{"formula": "P3H18OsC6S6O6 (C2/c, 298 K)", "source": "measured", "unit cell": "12.77 Å³ per atom"}
{"formula": "NiH4SeO5 (P21/c)", "source": "measured", "unit cell": "9.51 Å³ per atom"}
{"formula": "Co3O4 (Fd-3m, powder)", "source": "measured", "unit cell": "a = 8.08 Å"}
{"formula": "BaNd2MnS5 (I4/mcm)", "source": "measured", "unit cell": "a = 7.858 Å, c = 13.781 Å, 23.64 Å³ per atom"}
{"formula": "Nb4Te12I (C2/c, 296 K)", "source": "measured", "unit cell": "33.39 Å³ per atom"}
{"formula": "C8H7BrO2 (P-1, 173 K)", "source": "measured", "unit cell": "a = 7.11 Å, b = 7.747 Å, c = 7.835 Å"}
{"formula": "BaGa2Si2O8 (C2/c)", "source": "measured", "unit cell": "14.66 Å³ per atom"}
{"formula": "Mg2Ge (Fm-3m)", "source": "measured", "unit cell": "a = 6.385 Å"}
{"formula": "H3CO3 (P21/c, 100 K)", "source": "measured", "unit cell": "8.74 Å³ per atom"}
{"formula": "CoH16C5N2Cl4 (P21/c, 293 K)", "source": "measured", "unit cell": "11.23 Å³ per atom"}
{"formula": "PNF2 (Pnma, 193 K)", "source": "measured", "unit cell": "a = 6.906 Å, b = 12.173 Å, c = 8.651 Å, 15.15 Å³ per atom"}
{"formula": "C4S2BrN2Cl (Pnma, 100 K)", "source": "measured", "unit cell": "a = 8.123 Å, b = 6.732 Å, c = 13.599 Å, 18.59 Å³ per atom"}
{"formula": "Y0.6Zr0.4 (P63/mmc)", "source": "measured", "unit cell": "a = 3.47 Å, c = 5.49 Å"}
{"formula": "Cs2CuO2 (I4/mmm)", "source": "measured", "unit cell": "a = 3.977 Å, c = 14.559 Å, 23.03 Å³ per atom"}
{"formula": "Ba2SrMnNb2O9 (P-3m1, powder, 295 K)", "source": "measured", "unit cell": "a = 5.773 Å, c = 7.072 Å"}
{"formula": "HoMn2 (Fd-3m)", "source": "measured", "unit cell": "a = 7.459 Å, 17.29 Å³ per atom"}
{"formula": "Li0.7CoO2 (R-3m)", "source": "measured", "unit cell": "a = 2.812 Å, c = 14.28 Å"}
{"formula": "Gd2Mo2Se2O13H2F2 (Pmn21, orthorhombic polar Pmn21, 293 K)", "source": "measured", "unit cell": "a = 7.062 Å, b = 9.105 Å, c = 8.996 Å"}
{"formula": "V5SiB2 (I4/mcm)", "source": "measured", "unit cell": "a = 5.81 Å, c = 10.79 Å, 11.38 Å³ per atom"}
{"formula": "NaTi2SiH4O9 (P42/mcm)", "source": "measured", "unit cell": "a = 7.88 Å, c = 11.953 Å, 10.91 Å³ per atom"}
{"formula": "C3H2NI (P-1, 293 K)", "source": "measured", "unit cell": "15.73 Å³ per atom"}
{"formula": "CeVO4 (P21/c)", "source": "measured", "unit cell": "13.61 Å³ per atom"}
{"formula": "NaNpB5O12F (Cc, 100 K)", "source": "measured", "unit cell": "12.19 Å³ per atom"}
{"formula": "ThS (Fm-3m)", "source": "measured", "unit cell": "a = 5.685 Å"}
{"formula": "C10H4ClMnO4S (P-1, 133 K)", "source": "measured", "unit cell": "13.38 Å³ per atom"}
{"formula": "PtAs2 (Pa-3, powder, cubic pyrite)", "source": "measured", "unit cell": "a = 5.975 Å"}
{"formula": "K2PdP2 (Cmcm)", "source": "measured", "unit cell": "b = 13.898 Å"}
{"formula": "C4H10O3NCl (P21, 150 K)", "source": "measured", "unit cell": "10.24 Å³ per atom"}
{"formula": "MnC5N8H6 (Fdd2, 103 K)", "source": "measured", "unit cell": "a = 15.856 Å, b = 30.592 Å, c = 7.431 Å, 11.26 Å³ per atom"}
{"formula": "N3H22BiC6O2Cl6 (P-1, 100 K)", "source": "measured", "unit cell": "10.81 Å³ per atom"}
{"formula": "Na2KBN2 (I4/mmm, powder)", "source": "measured", "unit cell": "a = 4.236 Å, c = 10.301 Å"}
{"formula": "ZrP2O7 (Pa-3, powder, cubic pyrophosphate)", "source": "measured", "unit cell": "a = 8.241 Å"}